What is the gap of CsAu? It is 2.5 eV. The gap in Cs2Au2I6 amounts to 1.31 eV. Cs2Au2Br6 has a 1.6 eV gap. NdAl4Ge2Au is a metal, with no gap.